Some typical values of the band gap are 0.82 eV for TlSbSe2, 1.57 eV for Tl2Hg3Se4, 0.86 eV for TlInTe2, 1.51 eV for ScTlS2, 0.68 eV for TlFeSe2, 2.35 eV for Tl4PbI6, 0 eV for TlMg, 2.6 eV for Tl3TaS4, 2.2 eV for Tl3PS4 and 0.9 eV for Tl2Hg3Te4.